Reported measurements

BiI (C2/m) by measurement -> unit cell a = 14.386 Å, b = 4.43 Å, c = 10.493 Å
Ba2FeReO6 (Fm-3m) by measurement -> unit cell a = 8.05 Å
MgAl2O4 (Fd-3m) by measurement -> unit cell a = 8.05 Å, 9.32 Å³ per atom
C4H4F2IN (P21/c, 90 K) by measurement -> unit cell 13.28 Å³ per atom
Ho2O2S (P-3m1, powder) by measurement -> unit cell c = 6.573 Å
SrMnBi2 (I4/mmm) by measurement -> unit cell a = 4.58 Å, c = 23.13 Å
GdSbTe (P4/nmm, tetragonal ZrSiS-type) by measurement -> unit cell a = 4.31 Å, c = 9.123 Å
C12H26Cl2N2O4Pd (P-1, 100 K) by measurement -> unit cell 8.47 Å³ per atom
MnB (Cmcm) by measurement -> unit cell a = 3.01 Å, b = 7.639 Å, c = 2.942 Å
SrYbSi4N7 (P63mc, hexagonal BaYbSi4N7 type) by measurement -> unit cell a = 5.988 Å, c = 9.75 Å
CaRu2P2 (I4/mmm) by measurement -> unit cell a = 4.046 Å, c = 9.771 Å
LiN3 (C2/m) by measurement -> unit cell a = 5.627 Å, b = 3.319 Å, c = 4.979 Å